Table 1. Forbidden gap of some solids
Material	$E_g$ (eV)
Cu6Ge6O24H12	3.76
C2H8CdI2N4S2	3.83